SrCuSF is a wide-gap material. Its forbidden gap is around 3.1 eV.

NaCu₅S₃ is characterized by a forbidden gap of 0.49 eV.